PdSbSe is metallic, so its band gap is 0 eV.

Ca5MnPb3 is a metal (E_g = 0 eV).